Band gap
- Sb5O7I: 3.3 eV
- LaFe4Sb12: 0 eV
- Li3Sb (hexagonal): 1.0 eV
- PrRu4Sb12: 0 eV
- Ge8Sb2Te11: 0.58 eV
- RbV3Sb5: 0 eV